LaFe2As2 has no band gap: it is a metal. How wide is the band gap in lanthanum aluminium oxide? It's around 5.6 eV. Consider La3NbO7, which has a band gap of 3.9 eV. The valence and conduction bands of SrLa4Ti4O15 are separated by 3.82 eV. Lanthanum sesquisulfide (La2S3) exhibits a band gap of about 2.8 eV. Consider lanthanum(III) fluoride, which has a band gap of 9.7 eV.